Measured properties

[experimental] V2O5 (Pmmn, film, 160 nm, optical transmittance): optical gap = 2.34 eV
[experimental] WS1.12Se1.00 (P-6m2, 1 layer, A exciton absorption peak): optical gap = 1.79 eV